Some typical values of the band gap are 0 eV for Y₂Rh₃Sn₅, 0 eV for Ge₁₀Rh₄Y₅, 1.7 eV for AgRhO₂, 0.4 eV for Sr(RuO₃)₂, 0 eV for ZrRuSi, 0 eV for Ru₂Sc, 0 eV for B₂Ru₃Th, 0 eV for ZrRuAs, 0 eV for ruthenium diboride and 0 eV for B₄Ru₄Sc.